The band gap of MnCdTe2 is 2.1 eV. CdSnSCl2 (E_g = 2.87 eV) is a semiconductor. Cadmium monoxide (CdO) is characterized by a band gap of 0.84 eV. Take the band gap of Cd4HgTe5 to be about 1.05 eV.